Cu1.95Zn1.00Ge0.37Si0.64Se4 is characterized by a band gap of about 1.78 eV.

Nb4NiSi is a metallic conductor, and has no band gap.

The accepted value for the band gap of Os2Si3 is approximately 2.3 eV.

SiSe2's band gap is approximately 2.4 eV.

CdSiO3 is an insulator. Its band gap is about 5.1 eV.

SrSi2O2N2 exhibits a band gap of approximately 5.88 eV.

Cu2ZnSiS4 is a wide-gap material with a band gap of about 3.04 eV.

What is the band gap of FeSi2? It is about 0.85 eV.

URhSi is a metal, with no band gap.

Na8Si46 has a band gap of 0 eV. It is a metal.